La3Rh4Pb13 is a metal, with no band gap. LaSbSe2O has a band gap of 1.0 eV. Another example is LaS1.86Se0.14, with a band gap of around 2.5 eV. Lanthanum is metallic, so its band gap is 0 eV.